Energy gap
- cerium orthovanadate (CeVO4): 1.8 eV
- CeRh2Si2: 0 eV
- ZnCe6Si2S14: 1.8 eV
- CeNi2Ge2: 0 eV
- CeRuSi: 0 eV
- cerium dialuminide (CeAl2): 0 eV